Band gap
- CdSiO₃: 5.1 eV
- SrCdSnS₄: 2.05 eV
- Cd₂GeO₄: 3.15 eV
- Cd₃Se₃O₁₀: 4.39 eV
- K₂CdSnS₄: 2.2 eV
- CeCd₃P₃: 0.75 eV
- BaCdGeS₄: 2.58 eV
- YbCdSn: 0 eV
- CdP₂: 2.02 eV
- Cd0.277Hg0.723Te: 0.2 eV